[measured] Mg3N2 (Ia-3, powder): unit cell = a = 9.953 Å